For Sr₂FeGe₂S₆O, the band gap is 2.24 eV.

SbTaO₄ has a wider band gap (3.7 eV) than Si₆O₃H₆ (2.6 eV).

Europium(III) oxide is a wide-gap material. Its band gap is approximately 4.3 eV.

Consider Zn0.5Mg0.5Ga2O4, which has a band gap of approximately 4.75 eV.

For TaON (P21/c), the band gap is about 2.4 eV.

Take the band gap of dicalcium cuprate to be approximately 1.7 eV.

For Na₂CaV₄O₁₂, E_g = 2.92 eV.

Neodymium orthoferrite is known to have a band gap of about 2.06 eV.

Bi₄BrI₃O₄'s band gap is around 1.78 eV.